compound & method & unit cell \\
\hline
Ca3TiBe2Si2As6O20 (P-3c1) & experiment & a = 8.318 Å, c = 15.264 Å, 13.45 Å³ per atom \\
UCdO4 (Cmmm, powder) & experiment & b = 7.023 Å \\
ZrHg3Se2Cl6 (P21/c) & experiment & 27.17 Å³ per atom \\
BaFe1.91Mo0.09As2 (Fmmm, doped, orthorhombic, 30 K) & experiment & a = 5.596 Å, b = 5.56 Å, c = 12.984 Å \\
ScCo (Pm-3m) & experiment & a = 3.145 Å, 15.55 Å³ per atom \\
UNi7B4O16 (Pnnm) & experiment & a = 4.501 Å, b = 20.2 Å, c = 5.861 Å, 9.52 Å³ per atom \\
AgC2ON6H7 (P21/c, 296 K) & experiment & 9.47 Å³ per atom \\
H6PdC4Br2N2 (P21/c, 173 K) & experiment & 14.79 Å³ per atom \\
CsVCl3 (P63/mmc) & experiment & a = 7.228 Å, c = 6.03 Å, 27.28 Å³ per atom \\
LaGeAu (P63mc) & experiment & a = 4.462 Å, c = 8.161 Å, 23.45 Å³ per atom \\
Co(SbO2)2 (P42/mbc, powder, 300 K) & experiment & a = 8.493 Å, c = 5.924 Å \\
Al0.65Zn0.35 (Fm-3m, 295 K) & experiment & a = 4.019 Å \\
C5H8O3NCl (P212121, 173 K) & experiment & a = 6.13 Å, b = 10.429 Å, c = 11.924 Å, 10.59 Å³ per atom \\
RbCo3P3O10F4 (C2/c, 120 K) & experiment & 13.11 Å³ per atom \\
ZnH8C6N4Cl2 (P212121, 100 K) & experiment & a = 7.944 Å, b = 11.361 Å, c = 11.903 Å, 12.79 Å³ per atom \\
Dy10Co3In10 (Pbam, powder) & experiment & a = 25.509 Å, b = 24.064 Å, c = 3.596 Å \\
UPb3 (Pm-3m) & experiment & a = 4.791 Å, 27.49 Å³ per atom \\
BC4S4N2Cl2F4 (P21/c, 293 K) & experiment & 16.29 Å³ per atom \\
Ba2HN (R-3m, 293 K) & experiment & a = 4.026 Å, c = 20.493 Å, 23.97 Å³ per atom \\
TiN (Fm-3m, rock salt, 300 K) & experiment & a = 4.24 Å \\
Th3P4 (I-43d) & experiment & a = 8.653 Å \\
Ba3GaAs3 (Pnma, 200 K) & experiment & c = 6.801 Å \\
Mn5C2 (C2/c, powder, 298 K) & experiment & a = 11.672 Å, b = 4.586 Å, c = 5.097 Å \\
Hf2Si (I4/mcm, powder) & experiment & c = 5.21 Å \\